{"formula": "Ga (Cmce): Rise in gallium's electrical resistivity per atomic percent of irradiation-made Frenkel pairs (Ga vacancy plus Ga interstitial), ±0.5; positive means the resistivity increases", "source": "lab-measured", "value [uOhm cm per at.% of Frenkel pairs]": 5.4}